The valence and conduction bands of PbBi4Te7 are separated by 0.2 eV. The conduction band of PbTe0.5Se0.35S0.15 lies about 0.33 eV above its valence band.